Experimental results

C6H10N16O12 (P21/c) by measurement -> highest zone-centre phonon 3435 cm⁻¹
SiO2 (P42/mnm, rutile (stishovite)) by measurement -> highest zone-centre phonon 967 cm⁻¹